formula, source, unit cell
ZrH (P42/mmc), experimental, "a = 3.243 Å, c = 4.948 Å, 13.01 Å³ per atom"
Sm2Pd2Pb (P4/mbm), experimental, "a = 7.808 Å, c = 3.758 Å"
MgMn2O4 (I41/amd), experimental, "a = 5.727 Å, c = 9.284 Å, 10.88 Å³ per atom"
S2O5F2 (P-421c), experimental, "a = 7.521 Å, c = 9.261 Å, 14.55 Å³ per atom"
Cu3P2O8 (P-1), experimental, 10.82 Å³ per atom
Fe3H6PbS2O14 (R-3m), experimental, "a = 7.306 Å, c = 33.675 Å, 9.98 Å³ per atom"
CaCo2Ge2 (I4/mmm), experimental, "a = 4 Å, c = 10.33 Å"
"Na2ZnGe (Cmcm, 167 K)", experimental, "a = 9.192 Å, b = 7.42 Å, c = 5.5 Å, 23.45 Å³ per atom"
Ca6Al7O16 (I-43d), experimental, "a = 11.97 Å, 14.79 Å³ per atom"
Tm4Zn5Ge6 (Cmc21), experimental, "a = 4.19 Å, b = 18.41 Å, c = 15.105 Å"
"TbNi4Ga (P6/mmm, powder, hexagonal CaCu5 type, 300 K)", experimental, "a = 4.948 Å, c = 4.043 Å"
YCo5 (P6/mmm), experimental, "a = 4.93 Å, c = 3.96 Å"